compound & method & Néel temperature [K] \\
\hline
Cu2Ge2Pr (I4/mmm, from the specific heat) & experiment & 15 \\
LaMnO3 (Pnma, roughly, by SQUID magnetometry, on a single crystal) & experiment & 140 \\
SmTiO3 (Pnma, of the Ti moments, from magnetisation measurements, on a single crystal, for Ti) & experiment & 53 \\
Cs2ZrCu3F12 (P21/m) & experiment & 24 \\
CeC2 (I4/mmm, by neutron diffraction) & experiment & 33 \\
Li2MnO3 (C2/m, roughly, by magnetisation, on a single crystal) & experiment & 36 \\
LiVCuO4 (Imma, roughly, of the Cu moments, by magnetic susceptibility, on a single crystal, for Cu) & experiment & 2.3 \\
CeMg2Cu9 (P63/mmc, by specific heat, on a polycrystal) & experiment & 2.5 \\
Ni2InSbO6 (R3, by magnetometry, on a polycrystal) & experiment & 76 \\
UCu2Si2 (I4/mmm, of the U moments, with ferromagnetic order below 100 K, from magnetic and heat-capacity measurements, on a single crystal, for U) & experiment & 106 \\
B2Co2Tb (I4/mmm, of the Tb moments, by magnetic measurements, for Tb) & experiment & 19 \\
TbTiGe (P4/nmm, by magnetisation measurements, on a single crystal) & experiment & 288 \\
CeB2C2 (P4/mbm, by heat capacity and magnetisation) & experiment & 7.3 \\
RbFeSe2 (C2/c, by Mössbauer spectroscopy, on needle-shaped crystals) & experiment & 248 \\
CeRhIn5 (P4/mmm, of the Ce moments, by neutron diffraction, on a single crystal, for Ce) & experiment & 3.8 \\
BaCoF4 (Cmc21, on a single crystal) & experiment & 70 \\
FeF2 (P42/mnm, from the specific heat) & experiment & 78 \\
Ca2CuO3 (Immm) & experiment & 9 \\
FeS4V2 (C2/m, of the Fe moments, for Fe) & experiment & 131 \\